E_g(Cd4P2Cl3) = 2.21 eV. E_g(Rb4CuSb2Cl12) = 0.9 eV. The band gap of niobium pentachloride (2.7 eV) is narrower than that of CsPbBr0.6Cl2.4 (2.79 eV). Zn2NCl has a 3.21 eV band gap. Muriate of potash's band gap is 8.5 eV.